Ta0.5Hf0.5N0.5O1.5
Bandgap: 2.27 eV

PtTa
Bandgap: 0 eV